LaAlO3 (R-3c): Temperature of the second-order transition from rhombohedral R-3c (ordered AlO6 octahedral rotations, stable below) to cubic Pm-3m (stable above) | experimental | value 813 K
Eu(ZnSi)2 (I4/mmm): Néel temperature (antiferromagnetic order of Eu) of ThCr2Si2-type EuZn2Ge2, that is EuZn2Si2 with all Si replaced by Ge (x = 1) | experimental | value 10 K